The forbidden gap in KBr amounts to 7.4 eV.

Hg3Te2Br2 is characterized by a forbidden gap of about 2.7 eV.

SrIBr is known to have a forbidden gap of approximately 5.7 eV.

Pb3.0SBr1.2I2.8 has a forbidden gap of 2.26 eV.